distrontium divanadate
Band gap: 2.97 eV

NaV₂O₅
Band gap: 0.9 eV

BaTa₂V₂O₁₁
Band gap: 2.36 eV

V0.3333TiS2
Band gap: 0 eV